When CdTe (F-43m, of the heavy hole) is measured, the hole mass is 0.72 mₑ.